Bi3Re3O11 has a band gap of 0 eV. It is a metal.

TaReSi has a band gap of 0 eV. It is a metal.

The band gap is 1.58 eV in Re6Se8Cl2, against 0.13 eV in ReSi2.